Experimental results

- Ba3LiIr2O9 (P63/mmc): unit cell (measured) a = 5.78 Å, c = 14.302 Å, 13.80 Å³ per atom
- Ni(HO)2 (P-3m1, powder): unit cell (measured) a = 3.117 Å, c = 4.595 Å
- MoRh3 (P63/mmc): unit cell (measured) a = 5.456 Å, c = 4.35 Å, 14.02 Å³ per atom
- Tb2CuB8O16 (P21/c): unit cell (measured) 9.87 Å³ per atom
- YbIn4Pt (Cmcm): unit cell (measured) a = 4.445 Å, b = 16.55 Å, c = 7.516 Å, 23.04 Å³ per atom
- V2Ga5 (P4/mbm, 150 K): unit cell (measured) a = 8.982 Å, c = 2.7 Å
- Ca2Nb2O7 (P21): unit cell (measured) a = 13.36 Å, b = 5.5 Å, c = 7.7 Å
- BaSrMgTeO6 (Fm-3m): unit cell (measured) a = 8.018 Å
- CdFe2Sb2(PO4)6 (R-3, powder, 295 K): unit cell (measured) a = 8.313 Å, c = 21.996 Å
- LuV4O8 (P21/c, powder, alpha, monoclinic, CaFe2O4-related, P12_1/n1 setting, 295 K): unit cell (measured) a = 9.06 Å, b = 10.616 Å, c = 5.764 Å
- Zr3Tl2OF12 (R-3m, 293 K): unit cell (measured) a = 7.703 Å, c = 30.017 Å, 14.28 Å³ per atom
- AlNi (Pm-3m): unit cell (measured) a = 2.881 Å, 11.96 Å³ per atom
- EuB2O4 (Pbcn, powder): unit cell (measured) b = 4.343 Å
- CaNb2P6O21 (C2/m): unit cell (measured) 14.41 Å³ per atom
- ZnH8C6N4Cl2 (P21/c, 243 K): unit cell (measured) 12.23 Å³ per atom
- Os3C10SO10 (P-1): unit cell (measured) 17.11 Å³ per atom